Ni0.5Zn0.5Fe2O4
Band gap: 2.02 eV

Al₂(FeSi)₃
Band gap: 0.18 eV